SnWO4 (α) is a semiconductor. Its band gap is 1.7 eV. Cs2SnCl5.6Br0.4 has a band gap of 3.87 eV. CdSnSCl2 is a semiconductor whose band gap is approximately 2.87 eV. ErPd2Sn is a metallic conductor, and has no band gap.